Band gap
- SrHfO3: 6.1 eV
- SrGe3: 0 eV